CuIn0.88Ga0.12Se2 possesses a forbidden gap of 1.02 eV.

Another example is Cu2BaGeS4, with a forbidden gap of around 2.49 eV.

CuIn5Te8 is a semiconductor whose forbidden gap is around 0.94 eV.

Consider KThCuS3, which has a forbidden gap of 2.95 eV.

Cu3AsS3 and copper gallium sulfide have forbidden gaps of 1.0 and 2.43 eV, respectively.